PuPd3 is a metal, with no band gap. What is the band gap of La3Pd4Si4? It has none, as it is a metal. With a band gap of 0.25 eV, Pb0.97Ge0.03Se is a narrow-gap material. With a band gap of 1.33 eV, CuPbAsS3 is a semiconductor. Pb5Sb4S11 exhibits a band gap of 1.32 eV. The band gap of UPb3 is 0 eV, as it is metallic. Pb4Pt is a metallic conductor, and has no band gap. PbTa4O11 is characterized by a band gap of approximately 3.8 eV. RbPb2Nb3O10's band gap is approximately 2.6 eV. Consider Tl4PbI6, which has a band gap of 2.35 eV.